The band gap in CeCd3P3 amounts to around 0.75 eV. The band gap of CeInPt4 is 0 eV, as it is metallic. CeZn3P3 is characterized by a band gap of 0.37 eV. BaCeCuS3 is a semiconductor with a band gap of about 1.8 eV. Take the band gap of Ce3Pt3Sb4 to be approximately 0.08 eV. CeRhSn2 is metallic, so its band gap is 0 eV. The band gap of CeGa2 is 0 eV, as it is metallic. CeS has a band gap of 0 eV. It is a metal. Cs2NaY0.997Ce0.003Br6 is an insulator. Its band gap is approximately 6.16 eV. With a band gap of around 0.07 eV, Ce3Sb4Au3 is a narrow-gap material.